Forbidden gap
- CrBe12: 0 eV
- BiLa: 0 eV
- bismuth monobromide (BiBr): 0.22 eV
- LaOBiS2: 1.0 eV